Experimental results

[measured] Co (Fm-3m): unit cell = a = 3.537 Å
[measured] SnS2 (P-3m1, trigonal layered): unit cell = a = 3.646 Å, c = 5.893 Å
[measured] ReC2I2O2 (R-3): unit cell = a = 6.915 Å, c = 36.939 Å, 24.28 Å³ per atom
[measured] K23Sn9Au12 (I-42m, 293 K): unit cell = a = 20.834 Å, c = 6.818 Å, 33.63 Å³ per atom
[measured] Zn4B6O13 (I-43m): unit cell = a = 7.47 Å
[measured] KNi2Se2 (I4/mmm, 300 K): unit cell = a = 3.909 Å, c = 13.412 Å, 20.49 Å³ per atom
[measured] C6H5O4N2F (Pc, 298 K): unit cell = 10.93 Å³ per atom
[measured] RbYS2 (R-3m, 302 K): unit cell = a = 4.044 Å, c = 22.827 Å, 26.95 Å³ per atom
[measured] YBO3 (Cmcm): unit cell = a = 11.335 Å, b = 6.544 Å, c = 8.81 Å, 10.89 Å³ per atom
[measured] Ce4In8Ni7 (Cmmm): unit cell = a = 14.752 Å, b = 24.184 Å, c = 4.395 Å, 20.63 Å³ per atom
[measured] CaGeO3 (P-1): unit cell = 14.31 Å³ per atom
[measured] LaAgSb2 (P4/nmm, tetragonal high-temperature phase): unit cell = a = 4.39 Å, c = 10.84 Å
[measured] PrCd3 (Fm-3m, powder): unit cell = a = 7.201 Å
[measured] Mn2SiO4 (Pnma, polycrystal): unit cell = a = 10.601 Å
[measured] Al0.3Fe0.7OOH (Pmn21, delta-AlOOH type, orthorhombic P21nm, P21nm setting): unit cell = b = 4.388 Å
[measured] Tm0.25Dy0.75Al2 (Fd-3m): unit cell = a = 7.827 Å
[measured] Ni0.51Au0.49 (Fm-3m, nanostructure): unit cell = a = 3.85 Å
[measured] BaMnO3 (P63/mmc, powder, 295 K): unit cell = a = 5.7 Å, c = 4.816 Å
[measured] ThNi5 (P6/mmm): unit cell = a = 4.926 Å, c = 3.985 Å, 13.96 Å³ per atom
[measured] DyFeAl (P63/mmc): unit cell = a = 5.376 Å, c = 8.713 Å
[measured] CuPd (Fm-3m, 295 K): unit cell = a = 3.768 Å
[measured] H7PbC6BrN2O3 (P21/c, 296 K): unit cell = 12.17 Å³ per atom
[measured] Tb11Ni4In9 (Cmmm, polycrystal): unit cell = b = 21.639 Å
[measured] FeBi4S7 (C2/m, 293 K): unit cell = 24.51 Å³ per atom